Table 6. Band gap of some solids
Material	$E_g$ (eV)
ScCu	0
CuH3C4IN	2.28
CuN3	4.17
BiCu	0